Values from experiment

| composition | value [1e-3 (dimensionless)], measured |
|---|---|
| Xe (P63/mmc, 25 K): Relative (fractional) free-energy difference between hcp and fcc Xe at 25 K with no applied pressure, positive when hcp lies above fcc, derived by a simple model from the measured stacking-fault energy of fcc Xe (uncertainty 2e-3) | 6 |